Sr₂Cu(ClO)₂
Band gap: 2.0 eV

Sr0.97La0.03TiO3
Band gap: 3.12 eV

Li₂SrMn₂N₂
Band gap: 0 eV

BaSrTa₂(NO₂)₂
Band gap: 1.95 eV

Sr₂PbO₄
Band gap: 1.75 eV

Li₂SrTa₂O₇
Band gap: 3.9 eV

Sr₂Ta₂O₇
Band gap: 4.6 eV

Sr(ZnSb)₂
Band gap: 0.27 eV

Sr₂ScO₃F
Band gap: 5.38 eV

SrO
Band gap: 5.8 eV